The forbidden gap in Ca3Al2Ge3O12 amounts to around 6.0 eV.

Consider Li2Ga2GeS6, which has a forbidden gap of approximately 3.51 eV.

Mn3Ge has a forbidden gap of 0 eV. It is a metal.

With a forbidden gap of 3.63 eV, SrZnGeS4 is a wide-gap material.

Hf3Ge is a metal, with no forbidden gap.

It takes around 2.0 eV to lift an electron across the forbidden gap of Sr2GeSe4.